Cs6Sn2Se4(PSe5)2 (E_g = 2.09 eV) is a semiconductor. For CsNdTa2O7, the bandgap is approximately 4.4 eV. E_g(cesium nickel chloride (CsNiCl3)) = 3.51 eV. Cesium fluoride has a 9.9 eV bandgap.